For ZrSe₃, the band gap is about 1.1 eV.

For In₂Se₃ (R3m), the band gap is 1.35 eV.

Cu₂EuGeSe₄ is known to have a band gap of approximately 1.74 eV.

(TaSe₄)₂I is characterized by a band gap of around 0.26 eV.

The valence and conduction bands of Bi₂TeSe₂ are separated by 0.25 eV.

The band gap of FeNb₄Se₈ is 0 eV, as it is metallic.

For LuMo₆Se₈, the band gap is zero.

Cs₂Mo₁₂Se₁₄ has no band gap: it is a metal.

How wide is the band gap in Gd₂SeO₂? It's around 3.6 eV.

The band gap in Cu3NbS3.2Se0.8 amounts to about 2.43 eV.